SrMnGe2O6
Band gap: 3.39 eV

C18H14N2O2S2
Band gap: 2.46 eV